Laboratory data

Task: give the experimental result for CaMg2 (P63/mmc, polycrystal, 298.15 K).
Answer: heat capacity 74.31 J/(mol K)

Q: What heat capacity has been measured for W (Im-3m, 295 K)?
A: 24.27 J/(mol K).

Q: What heat capacity has been measured for NaNdF4 (P-6, 298.15 K)?
A: 141.3 J/(mol K).

Task: give the experimental result for Mg(AlH4)2 (P-3m1, 298 K).
Answer: heat capacity 136 J/(mol K)

Q: What heat capacity has been measured for CuI (F-43m, 298.15 K)?
A: 54.1 J/(mol K).

Q: What heat capacity has been measured for NaHF2 (R-3m, 298.15 K)?
A: 75 J/(mol K).

Q: What heat capacity has been measured for Fe3O4 (Fd-3m, 298.15 K)?
A: 150.9 J/(mol K).

Q: What heat capacity has been measured for CaTiSiO5 (P21/c, powder, 300 K)?
A: 139 J/(mol K).

Q: What heat capacity has been measured for Ho (P63/mmc, 298.15 K)?
A: 27.2 J/(mol K).

Task: give the experimental result for FeCO3 (R-3c, powder, calcite type, 298 K).
Answer: heat capacity 82.45 J/(mol K)

Q: What heat capacity has been measured for SmAg2Ge2 (I4/mmm, 300 K)?
A: 122 J/(mol K).

Task: give the experimental result for Ba (Im-3m, 298.15 K).
Answer: heat capacity 28.1 J/(mol K)

Task: give the experimental result for Pb3O4 (P42/mbc, 298.15 K).
Answer: heat capacity 146.9 J/(mol K)

Task: give the experimental result for MnSiO3 (P-1, rhodonite (triclinic pyroxenoid), 298 K).
Answer: heat capacity 86.95 J/(mol K)

Task: give the experimental result for Ta (Im-3m, 298.15 K).
Answer: heat capacity 25.4 J/(mol K)

Task: give the experimental result for Au (Fm-3m, 298.15 K).
Answer: heat capacity 25.4 J/(mol K)

Task: give the experimental result for Ti4AlN3 (P63/mmc, 298 K).
Answer: heat capacity 150 J/(mol K)

Task: give the experimental result for Bi2Rh3S2 (C2/m, parkerite-type monoclinic, room-temperature phase, 300 K).
Answer: heat capacity 172.6 J/(mol K)

Task: give the experimental result for NiAl (Pm-3m, 300 K).
Answer: heat capacity 45.9 J/(mol K)

Q: What heat capacity has been measured for Sn (Fd-3m, 298.15 K)?
A: 25.8 J/(mol K).

Q: What heat capacity has been measured for MnCO3 (R-3c, calcite type, 298.15 K)?
A: 80.6 J/(mol K).

Q: What heat capacity has been measured for Zn4Si2H2O9 (Imm2, powder, 298.15 K)?
A: 288 J/(mol K).

Q: What heat capacity has been measured for EuCl2 (Pnma, 298 K)?
A: 75.21 J/(mol K).

Task: give the experimental result for MgCr2O4 (Fd-3m, 298.15 K).
Answer: heat capacity 126.8 J/(mol K)